Some typical values of the energy gap are 1.58 eV for C24H56BiI9N4, 3.25 eV for C14H8S2, 5.15 eV for In(OH)3 and 2.4 eV for Cs2HgSe2(H2O)2.